Table 2. Bandgap of some solids
Material	E_g (eV)
UFe4P12	0.05
UAuCu4	0
UBe13	0
URhGa	0